CsCuCe2S6
Band gap: 2.0 eV

CsPbBr1.8Cl1.2
Band gap: 2.53 eV

CsHgYSe3
Band gap: 2.54 eV

Cs3Sb
Band gap: 1.6 eV

Cs2NaYI6
Band gap: 3.65 eV

CsAl0.33W1.67O6
Band gap: 3.5 eV